## Mn3Ge (I4/mmm): Ferrimagnetic ordering (Curie) temperature of tetragonal Mn3+xGe1-x with excess Mn in place of Ge; it is insensitive to the amount of excess Mn, whereas the magnetisation falls as Mn is added
Experimental results
value: 860 K

## CoBr2 (P-3m1): Néel temperature of bulk CoBr2 (approximate), below which it is a commensurate antiferromagnet with ferromagnetic Co planes alternating in sign along c
Experimental results
value: 19 K

## Ru (P63/mmc): Temperature below which magnetic order sets in, in hcp Ru with 70 at.% of the Ru replaced by Fe (115 ± 10 K; inferred from hyperfine broadening of the Mössbauer line, kind of order not stated in the abstract)
Experimental results
value: 115 K

## Sr2Mn2O5 (Pbam, powder): Néel temperature, below which the Mn spins order antiferromagnetically (ferromagnetic and antiferromagnetic couplings coexist within each ab plane, adjacent planes are antiparallel, and the cell doubles along c)
Experimental results
value: 375 K

## CuGeO3 (Pmma): Néel temperature of the antiferromagnetic order induced in CuGeO3 by replacing 3.4% of the Cu (not Ge) with Zn
Experimental results
value: 4.2 K

## LaCrGe3 (P63/mmc): Ferromagnetic Curie temperature under 0.21 GPa of hydrostatic pressure, not biaxial strain: lowered to 86 K from 89.5 K at ambient pressure
Experimental results
value: 86 K

## Sr2Mn3(AsO)2 (I4/mmm, powder): Antiferromagnetic ordering temperature, k = (1/2 1/2 0), of the Mn in the MnO2 layers with all As replaced by Sb (Sr2Mn3Sb2O2); in Sr2Mn3As2O2 these Mn show only two-dimensional correlations, below 75 K
Experimental results
value: 65 K

## MgTiO3 (R-3): Temperature up to which ferromagnetic order persists in bulk Ti-rich ilmenite Mg(1-x)Ti(1+x)O3, where excess Ti replaces Mg (Ti-on-Mg antisites; samples with x = 0.10 and 0.12); stoichiometric MgTiO3 has no magnetic order
Experimental results
value: 260 K